Reported measurements

Cu2Se (F-43m) was studied experimentally, and its unit cell equals a = 5.84 Å, 16.60 Å³ per atom.

As measured, Bi6Te10Pb (R-3m) is found to have a unit cell of a = 4.403 Å, c = 102.54 Å, 33.75 Å³ per atom.

KHC4O4F2 (Pbcm, 120 K) was studied experimentally, and its unit cell equals a = 4.638 Å, b = 8.057 Å, c = 15.43 Å, 12.01 Å³ per atom.

As measured, TlSmP2Se6 (P21, powder, 293 K) is found to have a unit cell of b = 7.595 Å.

GdCo4.5Ni0.5 (P6/mmm) was studied experimentally, and its unit cell equals a = 4.968 Å, c = 3.979 Å.

As measured, BaP2H9C3NO6 (P-1, 296 K) is found to have a unit cell of 9.72 Å³ per atom.

As measured, Cs2TiI6 (Fm-3m) is found to have a unit cell of a = 11.5 Å.

As measured, Fe3Si0.8P0.2 (Fm-3m) is found to have a unit cell of a = 5.66 Å.

As measured, Gd26Ru8In9 (P4/mbm, polycrystal) is found to have a unit cell of c = 15.998 Å.

RbCO2N5 (Cc, 100 K) was studied experimentally, and its unit cell equals 14.79 Å³ per atom.

MnP2H9C2NO7 (Cc) was studied experimentally, and its unit cell equals 8.79 Å³ per atom.

As measured, Tm2Pd2Pb (P4/mbm) is found to have a unit cell of a = 7.702 Å, c = 3.59 Å, 21.30 Å³ per atom.

Cs5Cu3Cl6I2 (Cmcm, orthorhombic, 1D chain structure) was studied experimentally, and its unit cell equals a = 16.911 Å, b = 9.147 Å, c = 14.057 Å.

C20H8CoN6S8 (P-1, 253 K) was studied experimentally, and its unit cell equals 14.08 Å³ per atom.

La2MgGe2 (P4/mbm, powder) was studied experimentally, and its unit cell equals a = 7.591 Å, c = 4.486 Å.

As measured, AgH4C2S2N3 (P21/c) is found to have a unit cell of 14.31 Å³ per atom.